| Material | Band gap (eV) |
|---|---|
| La3Pd5Si | 0 |
| RuSi0.5Ge0.5 | 0.2 |
| FeSi | 0.06 |
| UIrSi3 | 0 |
| Na2In2SiS6 | 3.27 |
| Tl4SiS4 | 2.2 |